The forbidden gap is 2.41 eV for Cd₂Hg₂Br₂S₂, 4.59 eV for Ba₂Cd(BO₂)₆, 3.5 eV for CdGa₂O₄, 2.2 eV for CdSiP₂, 1.78 eV for CsCdInTe₃ and 4.75 eV for CsCdCl₃.